How wide is the bandgap in C₂₂H₁₄ (P-1)? It's about 1.78 eV. How wide is the bandgap in C₁₀H₄N₄S₄? It's about 2.61 eV. It takes about 3.1 eV to lift an electron across the bandgap of Ba1.8H2.6I. The valence and conduction bands of C₁₈H₄₂Bi₂I₉N₃ are separated by about 2.02 eV. Na₂In₂GeS₆ is known to have a bandgap of around 3.17 eV. GeS₂'s bandgap is 3.4 eV. The bandgap is 3.0 eV in K₄GeP₄S₁₂, against 1.16 eV in GeSe. Na₈Eu₂(Ge₂S₆)₂ is a semiconductor. Its bandgap is approximately 2.15 eV. Another example is Ag₂In₂GeSe₆, with a bandgap of around 1.55 eV.